What is the band gap of RhMo? It has none, as it is a metal.

Fe2Mo3O8 exhibits a band gap of approximately 1.0 eV.

Mo8Ga41 is a metallic conductor, and has no band gap.

The conduction band of MoH2Te2O8 lies about 3.39 eV above its valence band.

For ZnMn2O4, $E_g$ = 1.7 eV.

Tl2Mn2O7 ($E_g$ = 1.6 eV) is a semiconductor.